The gap of Zn(IO₃)₂ is 3.9 eV. La(OH)SO₄ is an insulator. Its gap is 5.18 eV.